Band gap
- AgGaSnSe4: 1.7 eV
- SiSn2S4: 2.0 eV
- CuSnCrS4: 0.9 eV
- Mg2SnS4: 2.05 eV
- Cs2SnI0.43Cl5.57: 3.32 eV
- strontium orthostannate (Sr2SnO4): 4.6 eV
- SrHgSnS4: 2.72 eV
- Li2BaSnSe4: 2.18 eV
- SnMo6S8: 0 eV
- CoSn: 0 eV